Consider LiSi2N3, which has a band gap of around 6.4 eV.

CuNi(CN)4 (E_g = 2.7 eV) is a semiconductor.

Another example is SrCaTa2(NO2)2, with a band gap of approximately 2.35 eV.

Hf3N4 is a semiconductor with a band gap of approximately 1.8 eV.